The bandgap of Rb1.54Cu0.77Ti7.23O16 (2.35 eV) is narrower than that of CaTiO₃ (3.5 eV).